With a gap of approximately 0.45 eV, manganic oxide is a narrow-gap material.

The gap in Ca0.95Mn0.05MoO4 amounts to approximately 3.76 eV.

For ytterbium manganite (YbMnO3), the gap is about 1.35 eV.

For trimanganese tellurate, the gap is 2.6 eV.

Co2MnSi is a metallic conductor, and has no gap.

For Mn3Ga, the gap is zero.

Manganese silicide is a metallic conductor, and has no gap.

For Mn2CoGa, the gap is zero.

Manganese arsenide (MnAs) is metallic, so its gap is 0 eV.

The accepted value for the gap of manganese silicon nitride (MnSiN2) is 3.5 eV.